Experimental results

TiO2 (I41/amd, nanostructure, anatase, UV-Vis diffuse reflectance) by measurement -> band gap 3.13 eV
Cd0.95Ni0.05S (F-43m, nanostructure, diffuse reflectance edge) by measurement -> band gap 2.5 eV
CuGaSe2 (I-42d, optical absorption) by measurement -> band gap 1.65 eV
TiO2 (Pbca, powder, valence-loss EELS and UV-VIS diffuse reflectance) by measurement -> band gap 3.45 eV
Al0.88In0.12N (P63mc, 86 nm, spectroscopic ellipsometry) by measurement -> band gap 4.56 eV
In2O3 (Ia-3, film, bixbyite, XPS/UPS) by measurement -> band gap 2.8 eV
RuTe2 (Pa-3, optical absorption) by measurement -> band gap 0.39 eV
ZnBi2O6 (P42/mnm, powder, optical band gap) by measurement -> band gap 1.7 eV
CsHfCuSe3 (Cmcm, powder, diffuse reflectance) by measurement -> band gap 1.2 eV
Cs2AgBiBr2.64I3.36 (Fm-3m, optical absorption) by measurement -> band gap 2.08 eV
AgGa0.5In0.5Te2 (I-42d, film, optical absorption edge, 295 K) by measurement -> band gap 1.16 eV
Sr0.94Ba0.06Cu2O2 (I41/amd, film, optical transmittance) by measurement -> band gap 3.24 eV